CuCd2InSe4
Bandgap: 1.05 eV

Se0.5Te0.5
Bandgap: 0.75 eV

GaNb4Se8
Bandgap: 0.12 eV

LiGaSe2
Bandgap: 3.57 eV

Cd3Se3O10
Bandgap: 4.39 eV

HfS0.4Se1.6
Bandgap: 1.35 eV